Ba2As2S4.8Se0.2
Band gap: 1.92 eV

Gd2SeO2
Band gap: 3.6 eV

KHfCuSe3
Band gap: 1.3 eV

CuGa0.25In0.75Se2
Band gap: 1.13 eV

Hf3SeS5
Band gap: 1.73 eV

Pb0.83Sn0.17Se
Band gap: 0.11 eV

AgAlP2Se6
Band gap: 2.42 eV

germanium diselenide
Band gap: 2.5 eV

Cu2HgSnSe4
Band gap: 0.17 eV

UAsSe
Band gap: 0 eV